Reported measurements

- LiCl (Fm-3m, 298 K): transverse speed of sound (experimental) 3.058 km/s
- LuNi0.96Co0.04Sb (F-43m, 295 K): transverse speed of sound (experimental) 2.581 km/s